The band gap of RhTeCl is 0.7 eV. Mo3Tc has no band gap: it is a metal.